Band-gap energy
- RbBiGeS4: 2.23 eV
- Bi2Ti4O11: 3.24 eV
- Bi2S3: 1.3 eV
- BaBi2Nb2O9: 3.3 eV
- AgPbBiSe3: 0.48 eV
- Cs3Bi0.4Sb1.6Br9: 2.47 eV